The band gap is 0.7 eV for chromium antimony triselenide (CrSbSe₃), 1.71 eV for SnS1.25Se0.75, 2.41 eV for Rb₂MnP₂Se₆, 2.89 eV for NaInS1.5Se0.5, 0.9 eV for iron diselenide (FeSe₂) and 0 eV for UPt₂Si₂.